Researchers measured Sr3BPO3 (P63/mmc) and found that its unit cell is a = 5.259 Å, c = 12.706 Å, 19.02 Å³ per atom.
Researchers measured Ho2Be2GeO7 (P-421m, powder, 295 K) and found that its unit cell is c = 4.784 Å.
Researchers measured H4CN (P21/c, 296 K) and found that its unit cell is 7.19 Å³ per atom.
Researchers measured BaMn2Sb2 (I4/mmm, tetragonal ThCr2Si2-type, 6 K) and found that its unit cell is c = 14.28 Å.